{"formula": "Ba2MgReO6 (Fm-3m, 295 K)", "source": "experimental", "unit cell": "a = 8.08 Å"}
{"formula": "Ca2SiB2O7 (P-421m)", "source": "experimental", "unit cell": "a = 7.125 Å, c = 4.818 Å, 10.19 Å³ per atom"}
{"formula": "Gd2Zr2O7 (Fd-3m, polycrystal, 99% dense)", "source": "experimental", "unit cell": "a = 10.53 Å"}
{"formula": "SnPbS2 (Pnma)", "source": "experimental", "unit cell": "b = 4.086 Å"}
{"formula": "Ba2ZnAs2 (Ibam, 200 K)", "source": "experimental", "unit cell": "a = 6.878 Å, b = 13.399 Å, c = 6.541 Å, 30.14 Å³ per atom"}
{"formula": "Fe2N (Pbcn)", "source": "experimental", "unit cell": "a = 4.437 Å, b = 5.541 Å, c = 4.843 Å"}
{"formula": "CaAl2Si2H4O10 (Pnma, 233 K)", "source": "experimental", "unit cell": "a = 13.113 Å, b = 5.852 Å, c = 8.777 Å, 8.86 Å³ per atom"}
{"formula": "C18H16N4O2S (P1, 150 K)", "source": "experimental", "unit cell": "9.73 Å³ per atom"}